Band gap
- GaAs0.6P0.4: 1.91 eV
- CsGaSe3: 2.17 eV
- Ga1.8In0.2O3: 4.36 eV
- TiGa3: 0 eV
- Zn0.76Ga0.24N0.24O0.76: 2.83 eV
- Na2Ga2GeS6: 3.29 eV